The forbidden gap is 4.0 eV for Zn3WN4 and 0 eV for Ba2N.